Bi2Mo0.94W0.06O6 (Eg = 2.56 eV) is a semiconductor.

LaFe0.5Mo0.5O3 exhibits a forbidden gap of about 2.03 eV.

Lanthanum molybdenum sulfide (LaMo6S8) is a metal, with no forbidden gap.

Another example is Fe2Mo3O8, with a forbidden gap of 1.0 eV.

For molybdenum diphosphide (MoP2), the forbidden gap is zero.

Mo6Se8 has no forbidden gap: it is a metal.

Mo8Ga41 has a forbidden gap of 0 eV. It is a metal.

Bi4MoWO12 has a forbidden gap of around 2.59 eV.

Ni4Mo has no forbidden gap: it is a metal.

Mo2Ti2AlC3 is a metal (Eg = 0 eV).